Table 6. Forbidden gap of some solids
Material	E_g (eV)
germanium(II) iodide	2.59
C22H18NPCuI	2.3
antimony telluride iodide (SbTeI)	1.28
UIn3	0